Table 5. Band gap of some solids
Material	E_g (eV)
BaFe1.79Se3	0.3
Ba2ZnCu2(SeO)2	2.22
BaCo2As2	0
BaC6	0
CsBa2SnS4Cl	2.6
BaNi2As2	0